Table 9. Forbidden gap of some solids
Material	$E_g$ (eV)
MgTi(NiSb)₂	0.22
SrLa₂Ti₃O₁₀	3.14